compound, source, optical gap [eV]
"MnPS3 (C2/m, with localised transitions between d levels at lower energies, at 5 K)", experimental, 2.94
"WS1.66Se0.40 (P63/mmc, film, 1 layer, optical absorption edge)", experimental, 1.85
"WS2 (P63/mmc, film, 1 layer, A exciton in transmission, 0 K)", experimental, 2.09
"CuAlBrCl3 (P-42c, diffuse reflectance onset)", experimental, 4.39
"CeBr3 (P63/m, film, lowest absorption peak)", experimental, 3.6
"CrCl3 (R-3, low-temperature absorbance)", experimental, 1.76
"Mg(BiO3)2 (P42/mnm, at an unstated temperature, on a degenerate n-type polycrystal)", experimental, 1.8
"SnO2 (P42/mnm, nanostructure, tetragonal, UV-Vis absorption)", experimental, 3.72